HoVO4 is a wide-gap material. Its gap is approximately 3.79 eV. $E_g$(Sr0.95Ti0.995Cu0.005O3) = 3.3 eV.